Measurements on NdCo4B (P6/mmm) yield a saturation moment per atom of 0.9667 μB.
By experiment, one obtains for EuAl4 (I4/mmm, tetragonal BaAl4-type, 2 K) a saturation moment per atom of 1.36 μB.
Measurements on Ba2MgReO6 (Fm-3m, 2 K) yield a saturation moment per atom of 0.0307 μB.
Measurements on SmMn2Ge1.2Si0.8 (I4/mmm, 1.5 K) yield a saturation moment per atom of 0.396 μB.
By experiment, one obtains for EuCd2P2 (P-3m1, trigonal CaAl2Si2-type, 1.8 K) a saturation moment per atom of 1.38 μB.
Measurements on Mn2CoAl (F-43m, polycrystal, 5 K) yield a saturation moment per atom of 0.4875 μB.
By experiment, one obtains for GdCuMg (P-62m, powder, 3 K) a saturation moment per atom of 2.433 μB.
Measurements on Th2Fe17C0.3 (R-3m, 5 K) yield a saturation moment per atom of 1.578 μB.
By experiment, one obtains for GdNi4Si (Cmmm, powder, 5 K) a saturation moment per atom of 1.2 μB.
Measurements on UCu2Ge2 (I4/mmm, 2 K) yield a saturation moment per atom of 0.348 μB.
Measurements on CeSi (Pnma, orthorhombic FeB-type) yield a saturation moment per atom of 0.875 μB.
Measurements on Ca2CrSbO6 (P21/c, polycrystal, 2 K) yield a saturation moment per atom of 0.235 μB.